Laboratory data

Mn3C (Pnma, 1273 K): Gibbs energy of formation at 1273 K of (Mn,Fe)3C cementite from fcc Mn, fcc Fe and graphite, at the Mn3C end (no Fe) of a relation that is linear in the Fe fraction apart from ideal mixing entropy; negative is stable, and replacing Mn by Fe makes it less negative by measurement -> value -35790 J per mol of (Mn,Fe)3C